Li3GaP2 exhibits a band gap of 2.18 eV. Zn3Ga2Te6 is a semiconductor. Its band gap is 1.53 eV. How wide is the band gap in AgAl0.2Ga0.8O2? It's 2.31 eV. For PtGa2, the band gap is zero. Cs2Ga2Se5 is known to have a band gap of about 2.08 eV. (Al0.17Ga0.83)2O3 exhibits a band gap of 4.98 eV. The band gap of AgGaSiSe4 is 2.63 eV. FeGa2.466Al0.534 is a narrow-gap material with a band gap of approximately 0.35 eV. CoGa2O4 is a wide-gap material with a band gap of about 3.55 eV. The band gap of CaGa2S4 is around 4.2 eV.